CsPbBr1.8Cl1.2
Band gap: 2.53 eV

LaBr3
Band gap: 5.3 eV

Cs3Bi2Br4.48Cl4.52
Band gap: 2.78 eV

Cs1.96K0.04AgBiBr6
Band gap: 1.75 eV

Tl2TeBr6
Band gap: 2.06 eV

CuTeBr
Band gap: 1.4 eV